It takes around 2.6 eV to lift an electron across the band gap of CsCdGdSe₃.

Consider Cs₂BiAgCl₆, which has a band gap of about 2.77 eV.

Cs₂AgF₄'s band gap is 2.2 eV.

The band gap of cesium hexachlorouranate(IV) is around 3.17 eV.